copper(I) tetrachloroaluminate (CuAlCl4)
Forbidden gap: 4.39 eV

aluminum trihydride
Forbidden gap: 3.72 eV

Pd2ZrAl
Forbidden gap: 0 eV

FeGa2.466Al0.534
Forbidden gap: 0.35 eV

beryllium aluminum silicate (Be3Al2Si6O18)
Forbidden gap: 8.9 eV

FeGa2.634Al0.366
Forbidden gap: 0.4 eV

SrAlSi
Forbidden gap: 0 eV

Mg3Al2Si3O12
Forbidden gap: 8.7 eV

Os4Al13
Forbidden gap: 0 eV

MnAl6
Forbidden gap: 0 eV